Band gap
- Cd₂GeO₄: 3.15 eV
- Cd0.37Zn0.63Se: 2.23 eV
- CaCd₂P₂: 1.58 eV
- Cd₂Ta₂O₇: 3.35 eV
- Cd0.9Be0.1Te: 1.72 eV
- Zn0.05Cd0.95S: 2.48 eV